Band gap
- Mn₂O₃: 0.45 eV
- MoN: 0 eV
- Ag₂Mo₃Te₃O₁₆: 2.85 eV
- YMo₆S₈: 0 eV
- AlMo₃: 0 eV
- Tb₂Mo₃Si₄: 0 eV